Band gap
- Ba2ThCu2S5: 1.86 eV
- C2CoTh: 0 eV
- Co3Th7: 0 eV
- Pb3Th: 0 eV